What is the band gap of V₂O₅? It is approximately 2.24 eV. What is the band gap of NdVO₄ (zircon)? It is 3.72 eV. GdV₂BiO₈ ($E_g$ = 2.6 eV) is a semiconductor. Pb₂V₃Se₅O₁₈'s band gap is approximately 3.14 eV. For GaV, the band gap is zero. V₃PN has a band gap of 0 eV. It is a metal.